composition & method & highest zone-centre phonon [cm⁻¹] \\
\hline
NbTe2 (C2/m, monoclinic distorted 1T) & experiment & 254 \\
Ta2NiS5 (C2/c, monoclinic low-temperature phase, 35 K) & experiment & 399 \\
TaP (I41md) & experiment & 411 \\
BaNi2As2 (I4/mmm, tetragonal ThCr2Si2-type, 300 K) & experiment & 235 \\
CuInSe2 (I-42d) & experiment & 212 \\
PtO (P42/mmc, film) & experiment & 657 \\
SiSe2 (Ibam, bulk chain structure of edge-sharing tetrahedra) & experiment & 515 \\
BN (R3m, powder, rhombohedral, ABC stacking) & experiment & 1370 \\
ZnS (F-43m) & experiment & 277 \\
Zr0.818Hf0.182SiO4 (I41/amd) & experiment & 1010 \\
C2H5F6N2Sb (P21/c, 77 K) & experiment & 3340 \\
C3H7NO2S (P212121) & experiment & 3170 \\
GaAs (F-43m, zinc blende, 300 K) & experiment & 268 \\
GaSe (P63/mmc, hexagonal layered (beta)) & experiment & 306 \\
BaTeO3 (P21/m) & experiment & 750 \\
CrSBr (Pmmn, orthorhombic layered) & experiment & 368 \\
Cd2Os2O7 (Fd-3m, cubic pyrochlore, 15 K) & experiment & 774 \\
GaAs0.18P0.82 (F-43m, 300 K) & experiment & 360 \\
Y2Mn2O7 (Fd-3m, powder) & experiment & 591 \\
Na2PtC2 (P-3m1, powder) & experiment & 1840 \\
ZnSiP2 (I-42d) & experiment & 494 \\
Al2Si2H4O9 (P1, powder) & experiment & 3680 \\